Laboratory data

formula	value (measured) [kJ/mol]
CuInSe2 (I-42d): Latent heat of Cu/In disordering at the transition, H(cation-disordered sphalerite) minus H(ordered chalcopyrite), per mole of CuInSe2; positive means the ordered chalcopyrite is lower	8
LaNbO4 (C2/c, powder, 298 K): Enthalpy of formation from the binary oxides (La2O3, Nb2O5) at 25 °C per mole of unsubstituted monoclinic LaNbO4, the x = 0 reference of the LaNb1-xSbxO4 series (negative is exothermic; ±1.5)	-132.3
SiO2 (P41212, cristobalite, 298 K): SiO2(quartz) -> SiO2(cristobalite) at 298 K, per mole SiO2	2.84
BaTiO3 (P63/mmc, 6-layer polytype): Standard enthalpy of hydrating the oxygen vacancies that compensate Sc acceptors in BaTi0.8Sc0.2O2.9 (H2O gas + O vacancy + lattice O to two OH), per mole of water, from thermogravimetry; negative is exothermic	-93